Reported measurements

- GdAuMg (P-62m): unit cell (lab-measured) a = 7.563 Å, c = 4.127 Å
- Cs3Sb1.79Bi0.21Br9 (P-3m1): unit cell (lab-measured) a = 7.907 Å, c = 9.723 Å
- H8C4NCl (P21/c, 150 K): unit cell (lab-measured) 10.87 Å³ per atom
- LaFe5Ge3O15 (Cmce): unit cell (lab-measured) a = 18.04 Å, b = 17.012 Å, c = 7.591 Å, 12.13 Å³ per atom
- Mg3Si2H4O9 (P31m): unit cell (lab-measured) a = 5.325 Å, c = 7.259 Å, 9.90 Å³ per atom
- Dy3GaFeSe7 (P63, 293 K): unit cell (lab-measured) a = 9.996 Å, c = 6.398 Å
- Au (Fm-3m, fcc, 298 K): unit cell (lab-measured) a = 4.078 Å
- C16H28CuN2O2 (C2/c, 173 K): unit cell (lab-measured) 9.14 Å³ per atom
- TlCrS2 (R3m): unit cell (lab-measured) a = 3.538 Å, c = 21.92 Å, 19.80 Å³ per atom
- KZrSnF7 (Pmna): unit cell (lab-measured) a = 8.375 Å, b = 5.939 Å, c = 12.468 Å, 15.50 Å³ per atom
- C4H4GaCl3N2 (C2/c, 123 K): unit cell (lab-measured) a = 11.147 Å, b = 6.319 Å, c = 11.592 Å
- Cr7Mo3 (Im-3m): unit cell (lab-measured) a = 2.976 Å
- Sn0.75Pb0.25Bi4Te7 (P-3m1): unit cell (lab-measured) a = 4.405 Å, c = 23.964 Å
- Ba4Ge20Au3 (Pm-3n): unit cell (lab-measured) a = 10.799 Å, 23.32 Å³ per atom
- MnH9C6SNO6 (P21/c, 293 K): unit cell (lab-measured) 10.19 Å³ per atom
- BaCr10O15 (Cmce): unit cell (lab-measured) a = 11.491 Å, b = 10.126 Å, c = 9.392 Å, 10.51 Å³ per atom
- C8H4Cu3IN8 (C2/m, 293 K): unit cell (lab-measured) 11.96 Å³ per atom
- GdHO (Fm-3m): unit cell (lab-measured) a = 5.385 Å
- C20H8N2S4 (P21, 298 K): unit cell (lab-measured) a = 12.581 Å
- SiAg8S6 (Pna21): unit cell (lab-measured) a = 15.024 Å, b = 7.428 Å, c = 10.533 Å, 19.59 Å³ per atom
- NaFe2Si6O15 (Cmce): unit cell (lab-measured) a = 14.31 Å, b = 17.28 Å, c = 10.11 Å, 13.02 Å³ per atom
- Pd2Mo3N (P4132, powder): unit cell (lab-measured) a = 6.817 Å
- BiPO4 (P3121): unit cell (lab-measured) a = 6.966 Å, c = 6.46 Å, 15.08 Å³ per atom
- Nb2O5 (C2/c): unit cell (lab-measured) a = 12.73 Å
- Nb3Rh0.98Co0.02 (Pm-3n): unit cell (lab-measured) a = 5.132 Å
- Li6BiSb (Fm-3m): unit cell (lab-measured) a = 6.645 Å
- Rb3GaF6 (I41/a, powder, 303 K): unit cell (lab-measured) a = 19.795 Å, c = 35.747 Å
- C10H10Cl4N2O2Pu (P-1, 100 K): unit cell (lab-measured) 12.79 Å³ per atom
- Ba3CaRu2O9 (P63/mmc): unit cell (lab-measured) a = 5.9 Å, c = 14.57 Å, 14.64 Å³ per atom
- WSe2 (P63/mmc, powder): unit cell (lab-measured) a = 3.286 Å
- Zn0.7664Fe0.2336S (P63mc): unit cell (lab-measured) a = 3.834 Å
- TiO2 (Pbca): unit cell (lab-measured) a = 5.145 Å, b = 9.185 Å, c = 5.447 Å, 10.73 Å³ per atom